Band gap
- CuGa₃S₅: 2.4 eV
- GaS0.37Se0.63: 2.24 eV
- TlS₂: 1.4 eV
- CsInSnS₄: 2.92 eV
- KCu₃S₂: 1.46 eV
- GeS0.63Se0.37: 1.42 eV